Gap
- Ir₂Sc: 0 eV
- Ba₂ScTaO₆: 4.66 eV
- Sc₆NiTe₂: 0 eV
- scandium monocarbide (ScC): 0 eV